Table 1. Band gap of some solids
Material	Eg (eV)
CuIn5S8	1.3
Tl2In2SeS3	2.19
Tl0.9In0.9Sn0.1Se2	1.66
CdIn2Se4 (α)	1.51
InHg	0
Cs2InAgBr6	2.36
Cu0.55Ag0.4InTe2	0.89
Ba2In2O5	2.94
Cs2In2Cl6	3.0
In0.75Tl0.25	0